Table 2. Bandgap of some solids
Material	Eg (eV)
BiI₃	1.7
Bi₄BrI₃O₄	1.78
Bi₅O₇I	2.59
BiI	0.14